Bandgap
- Cu0.88Ag0.1InTe2: 0.96 eV
- CuGaTe2: 1.23 eV
- CuIn5Te8: 0.94 eV
- CuAl: 0 eV
- CuIn2Se3.5: 1.22 eV
- NdCuO2: 3.14 eV
- Cu2EuGeS4: 2.32 eV
- SrCu2O2: 3.3 eV
- Cu3YTe3: 0.72 eV
- Sr3Sc2Cu2Se2O5: 2.9 eV